The band gap is 1.84 eV for antimony selenobromide, 1.65 eV for titanium oxybromide (TiOBr), 0.1 eV for BiBr0.5I0.5 and 6.46 eV for Cs2NaLu0.995Ce0.005Br6.